Reported measurements

HgTe (F-43m): Hydrostatic pressure derivative dc44/dP of the shear elastic constant c44 of zincblende HgTe; negative means it softens under compression by measurement -> value -0.12 GPa/GPa (dimensionless)